composition & method & unit cell \\
\hline
SrIrO3 (C2/c, powder, monoclinic distorted 6H BaTiO3 type) & experiment & a = 5.587 Å, b = 9.648 Å, c = 14.153 Å \\